Energy gap
- IrSe₂: 1.0 eV
- LiIn₂CuSe₄: 1.5 eV